Laboratory data

Task: give the experimental result for YB12 (Fm-3m, powder).
Answer: unit cell a = 7.505 Å

Task: give the experimental result for Na3Y3B4O12 (P63mc, 293 K).
Answer: unit cell a = 10.114 Å, c = 6.748 Å, 13.59 Å³ per atom

Q: What unit cell has been measured for PrFeO3 (Pnma)?
A: a = 5.578 Å, b = 7.786 Å, c = 5.482 Å, 11.90 Å³ per atom.

Q: What unit cell has been measured for DyRuAsO (P4/nmm)?
A: a = 4.022 Å.

Q: What unit cell has been measured for Ca3La3B5O15 (P63mc, 293 K)?
A: a = 10.53 Å, c = 6.398 Å, 11.81 Å³ per atom.

Task: give the experimental result for Ba2CaFe2CuF14 (C2/c).
Answer: unit cell 13.65 Å³ per atom

Task: give the experimental result for Ba2Fe2Se2OF2 (I4/mmm, 293 K).
Answer: unit cell a = 4.195 Å, c = 19.522 Å, 19.08 Å³ per atom

Task: give the experimental result for Ca0.75Tb0.25MnO3.036 (Pnma).
Answer: unit cell b = 7.488 Å

Task: give the experimental result for K2UPd3S6 (Fmmm, 89 K).
Answer: unit cell a = 9.726 Å, b = 13.872 Å, c = 16.754 Å, 23.55 Å³ per atom

Task: give the experimental result for C3H5NS2 (P-1, 150 K).
Answer: unit cell a = 5.484 Å, b = 6.5 Å, c = 7.676 Å

Task: give the experimental result for InAs0.934Sb0.066 (F-43m).
Answer: unit cell a = 6.087 Å

Task: give the experimental result for LiSn (P2/m).
Answer: unit cell a = 5.17 Å, b = 3.18 Å, c = 7.74 Å

Q: What unit cell has been measured for C7H7NO8U (P-1, 293 K)?
A: 11.08 Å³ per atom.

Q: What unit cell has been measured for Ca9CrP7O28 (R3c, 293 K)?
A: a = 10.327 Å, c = 37.132 Å, 12.70 Å³ per atom.

Task: give the experimental result for C9H5F4 (P-1, 100 K).
Answer: unit cell 10.60 Å³ per atom

Task: give the experimental result for LaCrAsO (P4/nmm, powder, 300 K).
Answer: unit cell c = 8.986 Å

Q: What unit cell has been measured for KC6O3NH6SCl2 (P21/c, 293 K)?
A: 13.06 Å³ per atom.

Task: give the experimental result for C7H5IO2 (P21, 153 K).
Answer: unit cell 11.98 Å³ per atom

Q: What unit cell has been measured for Si0.37Ge0.63 (P63/mmc)?
A: a = 3.921 Å, c = 6.479 Å.

Task: give the experimental result for Sc6CoTe2 (P-62m, polycrystal, 295 K).
Answer: unit cell a = 7.718 Å

Q: What unit cell has been measured for C3H4O3N (P-1, 293 K)?
A: 9.83 Å³ per atom.

Task: give the experimental result for Fe2W2C (Fd-3m).
Answer: unit cell a = 11.105 Å, 11.41 Å³ per atom

Q: What unit cell has been measured for LuMnSi (Pnma, polycrystal, 295 K)?
A: a = 6.825 Å, b = 3.97 Å, c = 7.84 Å.

Task: give the experimental result for NaAlTe2 (I4/mcm).
Answer: unit cell a = 8.31 Å

Q: What unit cell has been measured for Nb2Bi2PbO9 (Cmc21)?
A: a = 25.55 Å, b = 5.496 Å, c = 5.496 Å, 13.78 Å³ per atom.

Task: give the experimental result for Sr8Li2B22H2O43 (P-1, 293 K).
Answer: unit cell 10.34 Å³ per atom

Task: give the experimental result for La2O3 (P-3m1, powder).
Answer: unit cell a = 3.93 Å, c = 6.12 Å

Q: What unit cell has been measured for HoAgSn (P63mc, powder)?
A: a = 4.672 Å, c = 7.317 Å.

Task: give the experimental result for NbSe1.8S0.2 (P63/mmc).
Answer: unit cell a = 3.433 Å, c = 12.506 Å

Task: give the experimental result for YPdBi (F-43m, powder, 300 K).
Answer: unit cell a = 6.639 Å

Q: What unit cell has been measured for LiNb3O8 (P21/c, powder)?
A: b = 5.031 Å.

Task: give the experimental result for Cs2DyCl5 (Pnma).
Answer: unit cell a = 9.549 Å, b = 7.498 Å, c = 15.231 Å, 34.08 Å³ per atom